Table 5. Gap of some solids
Material	$E_g$ (eV)
Cu6Ge6O24H12	3.76
Pr2TeO6	3.7